Measured properties

Measurements on Mg2Si (Fm-3m, Hall, 300 K) yield an electron mobility of 405 cm²/(V s).
Measurements on Pb0.8Sn0.2Se (Fm-3m, 1e+19 carriers per cm³, Hall, 295 K) yield an electron mobility of 720 cm²/(V s).
By experiment, one obtains for BN (P63/mmc, in the basal plane, drift, 295 K) an electron mobility of 34.2 cm²/(V s).
By experiment, one obtains for Mg2Ge0.8Si0.2 (Fm-3m, 2.9e+17 carriers per cm³, Hall, 300 K) an electron mobility of 342 cm²/(V s).
By experiment, one obtains for AgBr (Fm-3m, Hall, 295 K) an electron mobility of 60 cm²/(V s).